chromium tantalate
Band gap: 2.82 eV

chromium tribromide
Band gap: 1.48 eV